Lanthanum tritelluride is a metallic conductor, and has no bandgap. La3AsS5Br2 has a bandgap of 2.83 eV.